Cs2SnP2Se6 has a 2.06 eV band gap.

How wide is the band gap in GaSe? It's approximately 2.05 eV.

The band gap is 2.49 eV in Ba2SnSe3F2, against 0.91 eV in SnS0.3Se0.7.

The band gap of RhSe2 is 0.6 eV.

The accepted value for the band gap of Tl2CdGeSe4 is about 1.71 eV.

LuMo6Se8 has no band gap: it is a metal.

AgGaSe2 is a semiconductor whose band gap is around 1.8 eV.

What is the band gap of CsInSe2? It is around 2.81 eV.

The valence and conduction bands of Ba3Sc2Cu2Se2O5 are separated by 3.09 eV.